Researchers measured SnO (P4/nmm, 298.15 K) and found that its standard entropy is 57 J/(mol K).
When CeTi2O6 (C2/m, 298.15 K) is measured, the standard entropy is 172 J/(mol K).
Researchers measured Cs2Ba(MoO4)2 (R-3m, 298.15 K) and found that its standard entropy is 381 J/(mol K).
When Np (Pnma, 298.15 K) is measured, the standard entropy is 50 J/(mol K).
Researchers measured GaN (P63mc, powder, 298 K) and found that its standard entropy is 36 J/(mol K).
When Co3O4 (Fd-3m, 298.15 K) is measured, the standard entropy is 109 J/(mol K).
Researchers measured AsS (P21/c, 298.15 K) and found that its standard entropy is 64 J/(mol K).
Researchers measured C4H8N2O3 (P21, 298 K) and found that its standard entropy is 174 J/(mol K).
Researchers measured GaP (F-43m, 298.15 K) and found that its standard entropy is 50 J/(mol K).
When Bi2O2Se (I4/mmm, give or take 2.5, at 298 K, from decomposition pressures) is measured, the standard entropy is 180 J/(mol K).
Researchers measured Ca2Nb2O7 (P21, 298.15 K) and found that its standard entropy is 212 J/(mol K).
When C10H8 (P21/c, 298.15 K) is measured, the standard entropy is 170 J/(mol K).
Researchers measured Fe3O4 (Fd-3m, 298.15 K) and found that its standard entropy is 146 J/(mol K).
When Ge (Fd-3m, 298.15 K) is measured, the standard entropy is 31 J/(mol K).
Researchers measured Mg2P2O7 (P21/c, 298.15 K) and found that its standard entropy is 155 J/(mol K).
When MnTiO3 (R-3, 298.15 K) is measured, the standard entropy is 105 J/(mol K).